YbNi₄As₂ has no band gap: it is a metal. As₄S₄ is a semiconductor with a band gap of 2.5 eV. YbAs is a metal (Eg = 0 eV). RhAsS and LaZnAsO have band gaps of 1.2 and 1.5 eV, respectively. For InAs0.4Sb0.6, the band gap is 0.1 eV. The band gap in Ga0.917In0.083As0.079Sb0.921 amounts to 0.62 eV. The band gap of In₃GaAs₄ is 0.57 eV. For Ca₄Al₂O₆Fe₂As₂, the band gap is zero. CaPd₂As₂ is a metal, with no band gap.